Na4MgSi2Se6 exhibits an energy gap of around 2.85 eV.

What is the energy gap of CeMg? It has none, as it is a metal.

Ca2MgSi2O7 is an insulator with an energy gap of around 7.0 eV.

Mg2Ge0.4Si0.6 is a semiconductor with an energy gap of 0.75 eV.